Band gap
- Li3CuO3: 0.88 eV
- NaCu2O2: 2.25 eV
- CuB2O4: 4.0 eV
- Cu3AsS3: 1.0 eV